Ni0.85Fe0.15O (Fm-3m, film, optical transmission) by measurement -> band gap 3.64 eV
CuNb3O8 (P21/c, powder, optical absorption edge) by measurement -> band gap 1.27 eV
Li5GaSe4 (P21/m, powder, monoclinic Li5GaS4-type, diffuse reflectance spectroscopy) by measurement -> band gap 3.2 eV
HfS2 (P-3m1, 1T, CdI2-type, optical absorption, 300 K) by measurement -> band gap 1.99 eV
Si2Te3 (P-31c, nanostructure, layered hexagonal Te sublattice with Si-Si dimers, reflection spectroscopy, 150 K) by measurement -> band gap 2.33 eV
HfTe5 (Cmcm, ARPES, 15 K) by measurement -> band gap 0.01 eV
GaS (P63/mmc, few layer, 10.3 nm, beta-GaS, hexagonal layered, spectroscopic imaging ellipsometry) by measurement -> band gap 2.44 eV
AgGaS2 (Pna21, nanostructure, UV-vis absorption edge) by measurement -> band gap 2.81 eV
MgCl2 (R-3m, estimated from Cl K X-ray emission and absorption spectra) by measurement -> band gap 7.5 eV
Ge0.43Sn0.57S (Pnma, nanostructure, diffuse reflectance) by measurement -> band gap 1.32 eV
BiOBr (P4/nmm, nanostructure, tetragonal layered, UV-visible diffuse reflectance) by measurement -> band gap 2.87 eV
CuWO4 (P-1, triclinic, wolframite-related, optical absorption, 300 K) by measurement -> band gap 2.3 eV